{"formula": "C3H5O4NCl (P-1, 273 K)", "source": "measured", "unit cell": "9.9 Å³ per atom"}
{"formula": "SrUO4 (Pbcm)", "source": "measured", "unit cell": "a = 5.49 Å, b = 7.98 Å, c = 8.13 Å"}
{"formula": "C7H5ClN4 (P-1, 296 K)", "source": "measured", "unit cell": "11.8 Å³ per atom"}
{"formula": "USi2Ru2 (I4/mmm)", "source": "measured", "unit cell": "a = 4.2 Å, c = 9.74 Å, 17.2 Å³ per atom"}
{"formula": "MnAs (P63/mmc, powder, hexagonal NiAs-type, 300 K)", "source": "measured", "unit cell": "a = 3.72 Å, c = 5.71 Å"}
{"formula": "SiO2 (Pbcn, powder)", "source": "measured", "unit cell": "a = 4.1 Å, b = 5.02 Å, c = 4.55 Å"}
{"formula": "CaCuP0.4As0.6 (P63/mmc)", "source": "measured", "unit cell": "a = 4.14 Å, c = 7.85 Å"}
{"formula": "Cr2Te3 (P-31c, trigonal, Cr-deficient NiAs-type)", "source": "measured", "unit cell": "a = 6.81 Å, c = 12.07 Å"}
{"formula": "VPH6NO6 (P21, 298 K)", "source": "measured", "unit cell": "9.4 Å³ per atom"}
{"formula": "PbSe0.224S0.776 (Fm-3m)", "source": "measured", "unit cell": "a = 5.98 Å"}
{"formula": "LiCrSi2O6 (C2/c, 335 K)", "source": "measured", "unit cell": "10.2 Å³ per atom"}
{"formula": "Al2Si4O11 (P-1, powder)", "source": "measured", "unit cell": "a = 5.19 Å"}
{"formula": "Ho2FeAl4Ge2 (I4/mmm, polycrystal)", "source": "measured", "unit cell": "a = 4.12 Å"}
{"formula": "Co0.5Ni0.5Cr2O4 (Fd-3m, cubic spinel, 300 K)", "source": "measured", "unit cell": "a = 8.33 Å"}
{"formula": "B2O3 (Cmc21)", "source": "measured", "unit cell": "a = 7.8 Å"}
{"formula": "Ba2TiSi2O8 (P4bm)", "source": "measured", "unit cell": "a = 8.64 Å, c = 5.63 Å, 16.2 Å³ per atom"}
{"formula": "C9H29Br7N4Pb2 (Cmc21, 293 K)", "source": "measured", "unit cell": "a = 38.91 Å, b = 8.45 Å, c = 8.34 Å, 13.4 Å³ per atom"}
{"formula": "Gd2NiMnO6 (P21/c, nanostructure, 295 K)", "source": "measured", "unit cell": "a = 5.3 Å"}
{"formula": "IrGe4 (P3121, 300 K)", "source": "measured", "unit cell": "a = 6.21 Å, c = 7.78 Å"}
{"formula": "C10H8Br2N2Pb (C2/m, 293 K)", "source": "measured", "unit cell": "13.9 Å³ per atom"}
{"formula": "BaCu2SnS4 (P3121, 296 K)", "source": "measured", "unit cell": "a = 6.35 Å, c = 15.79 Å"}
{"formula": "BaMgF4 (Cmc21, 100 K)", "source": "measured", "unit cell": "a = 4.12 Å, b = 14.48 Å, c = 5.81 Å, 14.4 Å³ per atom"}
{"formula": "Sn0.808Mg0.192O2 (P42/mnm, film)", "source": "measured", "unit cell": "a = 4.76 Å"}
{"formula": "La0.54Y0.46H3 (Fm-3m)", "source": "measured", "unit cell": "a = 5.51 Å"}
{"formula": "MoN0.892O0.108H0.012 (P63mc)", "source": "measured", "unit cell": "a = 5.74 Å, c = 5.62 Å"}
{"formula": "C14H8N2 (P21, 173 K)", "source": "measured", "unit cell": "a = 3.78 Å, b = 11.37 Å, c = 12.09 Å"}
{"formula": "BaTiCu4P4O17 (P4212, 294 K)", "source": "measured", "unit cell": "a = 9.6 Å, c = 7.12 Å, 12.2 Å³ per atom"}
{"formula": "ErMnGe (Pnma)", "source": "measured", "unit cell": "a = 6.98 Å, b = 4.08 Å, c = 8.09 Å, 19.2 Å³ per atom"}
{"formula": "BaFeO4 (Pnma)", "source": "measured", "unit cell": "a = 9.1 Å, b = 5.45 Å, c = 7.3 Å, 15.1 Å³ per atom"}
{"formula": "EuRh2 (Fd-3m)", "source": "measured", "unit cell": "a = 7.52 Å, 17.7 Å³ per atom"}
{"formula": "YRhIn5 (P4/mmm)", "source": "measured", "unit cell": "a = 4.6 Å, c = 7.43 Å"}
{"formula": "EuHo2O4 (Pnma, powder)", "source": "measured", "unit cell": "a = 10.05 Å"}